Reported measurements

compound, source, value [1e-4 eV/GPa]
"MoSe2 (P-6m2, film, 1 layer): Pressure coefficient of the lower-energy photoluminescence peak that splits off above 3.7 GPa in monolayer MoSe2 on diamond, assigned to the indirect Lambda-K transition; positive means a blueshift under compression (linear fit with intercept 1.618 eV, above 3.7 GPa)", experimental, 7.365